SrPd₃O₄ is a narrow-gap material with a gap of 0.22 eV.

With a gap of about 2.88 eV, PbBi₂Nb₂O₉ is a semiconductor.

Consider (Al0.11Ga0.89)2O3, which has a gap of around 4.88 eV.

Y₃Fe₅O₁₂ is a semiconductor whose gap is 2.8 eV.

Gd₂InSbO₇ has a 2.9 eV gap.

The valence and conduction bands of UO₃ are separated by 2.3 eV.